$E_g$(KBiP2S6) = 2.3 eV. For K(NiS)2, the band gap is zero. It takes about 2.39 eV to lift an electron across the band gap of KAgPSe3. KEuPSe4 has a 1.88 eV band gap. KBr ($E_g$ = 7.4 eV) is an insulator. The conduction band of K2TiCu2S4 lies around 2.04 eV above its valence band.